Another example is La3Ir3O11, with a forbidden gap of 0.06 eV. The forbidden gap of CeIr2 is 0 eV, as it is metallic.